Table 4. Forbidden gap of some solids
Material	$E_g$ (eV)
Hg₃In₂Te₆	0.72
In1.6Ga0.4HgSe4	1.69
Hg₃Te₂Br₂	2.7
Cu₂HgGeS₄	1.6
Hg₃S₂Cl₂	2.56
Cs₂HgSn₃Se₈	1.96
HgCl₂	4.4
Ag₂HgSnS₄	1.38
HgO	2.2
Hg₇InS₆Cl₅	2.54